The band gap is 1.7 eV for Cu2PbO2, 1.76 eV for SrPbO3, 3.03 eV for Bi2ZnOB2O6 and 3.6 eV for Ca3WO6.